Reported measurements

Experiments find that TbCd (Pm-3m) has a unit cell of a = 3.734 Å, 26.03 Å³ per atom.

Experiments find that BiH16C5Br5N2 (P212121, 298 K) has a unit cell of a = 7.958 Å, b = 14.011 Å, c = 14.096 Å, 13.55 Å³ per atom.

Experiments find that Ca3Mn2O7 (Cmc21, 298 K) has a unit cell of a = 19.418 Å, b = 5.242 Å, c = 5.235 Å, 11.10 Å³ per atom.

Experiments find that BC9N2Br2Cl5F2 (P-1, 90 K) has a unit cell of 16.62 Å³ per atom.

Experiments find that Na2MgPO4F (Pbcn) has a unit cell of a = 5.223 Å, b = 13.818 Å, c = 11.749 Å, 11.78 Å³ per atom.

Experiment gives BaFe2S3 (Cmcm, orthorhombic two-leg ladder structure, 300 K) a unit cell of a = 8.778 Å, b = 11.233 Å, c = 5.288 Å.

Experiments find that NaZr2P3O12 (R-3c) has a unit cell of a = 8.804 Å, c = 22.759 Å, 14.15 Å³ per atom.

Experiments find that Na2PtO3 (C2/c) has a unit cell of 11.23 Å³ per atom.

Experiments find that C10H8MnN6O4S2 (P-1, 293 K) has a unit cell of 11.80 Å³ per atom.

Experiments find that Cs2GeF6 (Fm-3m, powder) has a unit cell of a = 9 Å.

Experiment gives Sr3Ge2As4 (P21/c) a unit cell of a = 7.625 Å, b = 18.514 Å, c = 7.47 Å.

Experiments find that Ca2Mg5Si8H2O24 (C2/m) has a unit cell of 11.03 Å³ per atom.

Experiments find that SrLuCuS3 (Cmcm, 298 K) has a unit cell of a = 3.911 Å, b = 12.95 Å, c = 10.021 Å, 21.15 Å³ per atom.

Experiment gives Tb3Sc2Ga3O12 (Ia-3d, powder, 295 K) a unit cell of a = 12.539 Å.

Experiment gives Rb2PO3F (Pnma, 130 K) a unit cell of a = 7.84 Å, b = 6.103 Å, c = 10.481 Å, 17.91 Å³ per atom.

Experiment gives C16H12O2 (P21/c, 296 K) a unit cell of a = 8.574 Å, b = 8.254 Å, c = 16.48 Å.